Band-gap energy
- C4H4N6O5: 2.45 eV
- Y3Si5N9O: 4.0 eV
- Zn2PN3: 3.7 eV
- cuprous nitride (Cu3N): 1.75 eV